Values from experiment

Experiment gives In (I4/mmm, by positron annihilation) a vacancy formation energy of 0.55 eV.